Reported measurements

| composition | value [muB per Fe atom], measured |
|---|---|
| In2O3 (Ia-3, film, 295 K): Room-temperature ferromagnetic saturation moment, averaged over all Fe atoms (not the local moment of one Fe ion), in an oxygen-deficient In2O3 film with Fe replacing 20% of the In | 0.14 |
| Fe (Fm-3m, film, (100) face): Depth-weighted average effective spin moment per Fe atom at room temperature of uncapped fcc Fe(001) films 4.5 to 8 monolayers thick on Co/Cu(001), consistent with a ferromagnetic surface over non-ferromagnetic layers; down from 2.5 muB below 2 monolayers | 0.7 |
| FeGe (P213, film, 70 nm, 5 K): Saturation moment per Fe atom at 5 K of a 70 nm FeGe(111) film on Si(111) under slight biaxial tension in the (111) plane, not the (001) plane, with its out-of-plane spacing about 0.2% smaller than in the bulk; the moment agrees with the unstrained bulk value | 0.982 |
| AlSb (F-43m, film, 5.8 K): Spin magnetic moment at 5.8 K and 7 T, averaged over all Fe atoms, in AlSb with 10% of the Al replaced by Fe (not saturated: about half of the Fe stays paramagnetic) | 1.63 |